What is the band gap of Mn2Au? It has none, as it is a metal. MnGa2Se4 is known to have a band gap of 2.5 eV. Eu2MnGe2S6O has a 2.34 eV band gap. MnTe has a 1.3 eV band gap. $E_g$(Mn0.5Cd0.5S) = 2.24 eV. Consider MnV2O6, which has a band gap of around 1.31 eV. Take the band gap of Tl2Mn2O7 to be 1.6 eV. Cd0.95Mn0.05Te is a semiconductor. Its band gap is 1.66 eV. MnSiN2 is a wide-gap material with a band gap of 3.5 eV. Mg0.457Mn0.543SiN2 is known to have a band gap of about 3.6 eV.